Table 5. Band gap of some solids
Material	Eg (eV)
LiLuF4	11.0
LiInSe2	2.86
Li2Co(WO4)2	2.96
LiNb0.94Ta0.06O3	3.87
BiLi	0
Li2SrSiS4	3.94
Li0.031Ni0.969O	3.84
Li3AlN2	4.4
LiBO2	7.56
LiBaF3	9.8